How wide is the band gap in bismuth pyrostannate? It's 2.75 eV. Be5Os has no band gap: it is a metal. Take the band gap of Cd0.95Be0.05Te to be approximately 1.64 eV. What is the band gap of NbBe12? It has none, as it is a metal.